For CeIr3B2, the forbidden gap is zero.

Bi(BO2)3 (Eg = 4.55 eV) is a wide-gap material.